{"formula": "TaTiVCrSe8 (P-3m1)", "source": "experimental", "unit cell": "a = 3.487 Å"}
{"formula": "CsTaTeO6 (Fd-3m)", "source": "experimental", "unit cell": "a = 10.282 Å"}